Reported measurements

Researchers measured CaFeClO2 (C2/m, 295 K) and found that its unit cell is a = 9.969 Å, b = 3.811 Å, c = 8.735 Å. Researchers measured NaS2NO4F2 (P21/c, 113 K) and found that its unit cell is 14.27 Å³ per atom. Researchers measured Ce3B2N4 (Immm) and found that its unit cell is a = 3.565 Å, b = 6.316 Å, c = 10.713 Å, 13.40 Å³ per atom. When Pb5(PO4)3OH (P63/m, powder, hexagonal apatite) is measured, the unit cell is a = 9.89 Å, c = 7.48 Å.